With a band gap of 2.01 eV, CsCdTmTe3 is a semiconductor. For thulium, the band gap is zero. Another example is CeTmS3, with a band gap of 1.3 eV. For thallium selenoiodide (Tl6SeI4), Eg = 1.86 eV.